Sr2FeMoO6 (I4/m, polycrystal): Curie temperature (ferrimagnetic order) of Sr2FeMoO6 with 10% of the Mo replaced by Nb, the highest in a series from 0 to 30% Nb; it is lower at 20% and 30% Nb by measurement -> value 380 K
CdTe (F-43m): Critical temperature of the solid miscibility gap in CdTe-HgTe, at CdTe mole fraction 0.55; below it the alloy separates into Cd-rich and Hg-rich solid solutions by measurement -> value 455 K
MnSi (P213): Helimagnetic ordering temperature under a hydrostatic pressure of 3.6 kbar (29.07 K at ambient pressure) by measurement -> value 24.01 K
Sb2Te3 (R-3m, film): Ferromagnetic Curie temperature of Sb1.85Cr0.15Te3 (easy axis along c) by measurement -> value 28 K